Another example is Sr2GeSe4, with a band gap of 2.0 eV. What is the band gap of Ba3Ir4Ge16? It has none, as it is a metal. YGe is a metallic conductor, and has no band gap. GeZr3 has a band gap of 0 eV. It is a metal.